Palladium monoselenide has a 0.2 eV gap.

How wide is the gap in Li2BaSnSe4? It's 2.18 eV.

With a gap of about 1.06 eV, LiAsSe2 is a semiconductor.

Cs2ZnGe3Se8 has a gap of 2.31 eV.

Ruthenium diselenide is characterized by a gap of 0.9 eV.

Eg(Ag8SiSe6) = 0.97 eV.

The valence and conduction bands of La4Se3O4 are separated by around 1.89 eV.

Cu3YSe3's gap is 0.88 eV.

Hg0.85Mn0.15Se's gap is about 0.41 eV.

SnMo6S6Se2 is a metal, with no gap.